Experimental results

composition	unit cell (experimental)
Ba9Yb2Si6O24 (R-3, powder, trigonal, hexagonal setting, 300 K)	a = 10.002 Å, c = 22.127 Å
Re (P63/mmc, powder)	a = 2.76 Å, c = 4.458 Å
Sr4Bi2O (I4/mmm, 298 K)	a = 4.995 Å
Tl2TeS3 (Pnma, 293 K)	a = 8.155 Å, b = 13.526 Å, c = 5.965 Å, 27.41 Å³ per atom
Zn2Te3O8 (C2/c, powder)	a = 12.673 Å
Ba3As14 (P21/c)	27.58 Å³ per atom
TbAl2Ge2 (P-3m1)	a = 4.238 Å, c = 6.661 Å, 20.72 Å³ per atom
YCo5 (P6/mmm)	a = 4.951 Å, c = 3.975 Å
V0.5Ti0.5 (Im-3m)	a = 3.156 Å
PC4S4N4Cl2F6 (C2/c, 293 K)	17.21 Å³ per atom
PdTe0.5Bi0.5 (P63/mmc, 295 K)	a = 4.189 Å, c = 5.678 Å
As3Pb5ClO12 (P63/m)	a = 10.24 Å, c = 7.43 Å, 16.06 Å³ per atom